Laboratory data

Nd0.3Gd0.7AlO3 (Pnma, 295 K) | measured | unit cell b = 7.465 Å
BiP4HO12 (P-1) | measured | unit cell 12.54 Å³ per atom
PrTiFe11 (I4/mmm) | measured | unit cell c = 4.789 Å
Co3H2Se3O10 (P-1) | measured | unit cell 12.70 Å³ per atom
HoTiGe (P4/nmm) | measured | unit cell a = 4.015 Å, c = 7.557 Å, 20.30 Å³ per atom
Cd2GaAgS4 (Pmn21) | measured | unit cell a = 8.139 Å, b = 6.939 Å, c = 6.601 Å
Sc1.024Ir2In0.976 (Fm-3m) | measured | unit cell a = 6.4 Å
CeAu4.8Cd1.2 (I4/mmm) | measured | unit cell a = 7.143 Å, c = 5.442 Å